| Compound | E_g (eV) |
|---|---|
| CuCrO₂ | 3.2 |
| Cu₆Sn₅ | 0 |
| Cu0.68Ag0.3InTe2 | 0.9 |
| CuScO₂ | 3.5 |